The bandgap of BiAgOS is 1.5 eV.

Rb2Au2Cd2S4 is a semiconductor with a bandgap of 2.81 eV.

Eg(RuS1.95) = 1.36 eV.

CuGaS1.5Se0.5 has a bandgap of around 2.29 eV.

Cu4SnS4 is characterized by a bandgap of 0.92 eV.

The bandgap of InS is 1.9 eV.

ZnS0.7O0.3 is a wide-gap material whose bandgap is about 3.1 eV.

Ba8Sn4S15 is a semiconductor. Its bandgap is about 2.31 eV.

Take the bandgap of LiGaSiS4 to be around 4.11 eV.

LaSF is a semiconductor whose bandgap is about 2.8 eV.